Zn0.07Cd0.93S's band gap is 2.5 eV. Cd0.908Zn0.092Te's band gap is 1.56 eV. With a band gap of around 3.8 eV, Gd2TiZnO6 is a wide-gap material. The band gap of Cd0.9716Zn0.0284Te is around 1.53 eV. With a band gap of about 1.9 eV, SmZnAsO is a semiconductor. For ZnI2, Eg = 4.75 eV. K10Zn4Ge4S17 exhibits a band gap of approximately 3.34 eV. The band gap of Cu2ZnSn0.5Si0.5S4 is 1.7 eV. ZnSb2O6 (Eg = 3.38 eV) is a wide-gap material. Ni0.5Zn0.5Fe2O4 has a band gap of approximately 2.02 eV.